For Li₆PS₅Cl, the gap is around 3.88 eV. RhP₂ is known to have a gap of 1.0 eV. Li₆PS₅I (Eg = 3.91 eV) is a wide-gap material. The valence and conduction bands of GaAs0.6P0.4 are separated by 1.91 eV. It takes 2.12 eV to lift an electron across the gap of P₂Pd₃S₈. For LaFe₄P₁₂, the gap is zero. MoP₂ is a metal, with no gap. With a gap of 2.04 eV, LiZnP is a semiconductor. The conduction band of NaGe₃P₃ lies 2.06 eV above its valence band. Ni₂P has a gap of 0 eV. It is a metal.